| Compound | Eg (eV) |
|---|---|
| Al0.9In1.1Se3 | 2.3 |
| CaAlSi | 0 |
| Ho2Al3Si2 | 0 |
| BaAl2B2O7 | 6.19 |